| Crystal | E_g (eV) |
|---|---|
| YPd₂Pb | 0 |
| GePb₄Se₅ | 0.35 |
| PbTl₂ | 0 |
| Na₈Pb₂(Ge₂S₆)₂ | 2.43 |